Pt0.5Ni0.5 is a metallic conductor, and has no band gap.

InPt3 is a metal (E_g = 0 eV).

The conduction band of yttrium platinum antimonide (YPtSb) lies around 0.16 eV above its valence band.

SmPt3Si has a band gap of 0 eV. It is a metal.

Ta3Pt is metallic, so its band gap is 0 eV.

PtCoO2 is a metal, with no band gap.

What is the band gap of UPt4Ge12? It has none, as it is a metal.

PtSbS is metallic, so its band gap is 0 eV.

BaPt4Ge12 has a band gap of 0 eV. It is a metal.

The band gap of CePt2In7 is 0 eV, as it is metallic.